The gap is 2.6 eV for In2O3(ZnO)3 and 0.58 eV for RbZn4As3.